Some typical values of the band gap are 0.87 eV for silver bismuthate (AgBiO3) and 4.17 eV for CsAgCl2.